Cu4Al3 is metallic, so its gap is 0 eV. Take the gap of Cu2SiS3 to be about 2.56 eV. Cu2ZnSiS4 has a wider gap (3.04 eV) than Ba2Cd2Cu2S5 (2.21 eV).